CeN is a metal ($E_g$ = 0 eV). What is the band gap of Ce2Rh3Si5? It has none, as it is a metal. CeOs2 is a metal ($E_g$ = 0 eV). CeCu3Al2 is a metal ($E_g$ = 0 eV). CeFe9Si4 has no band gap: it is a metal. What is the band gap of Ce5Rh4? It has none, as it is a metal.